Cs3(Sb0.43Bi0.57)2Br9
Gap: 2.11 eV

Cs₃Bi₂Cl₉
Gap: 3.28 eV

CsNi₂Se₂
Gap: 0 eV

CsBr
Gap: 7.3 eV

CsDyZnS₃
Gap: 3.84 eV

CsCdSmSe₃
Gap: 2.47 eV

C₈Cs
Gap: 0 eV

Cs2SnCl2.35Br3.65
Gap: 3.4 eV

Cs₄CuSb₂Cl₁₂
Gap: 1.0 eV

K₂CsSb
Gap: 1.0 eV